Sr2Ti0.6Mn0.4O4's band gap is 1.8 eV. TiB2 is a metal, with no band gap.